In2Mo15Se19 is metallic, so its bandgap is 0 eV.

Another example is Tb4O4Se3, with a bandgap of 1.38 eV.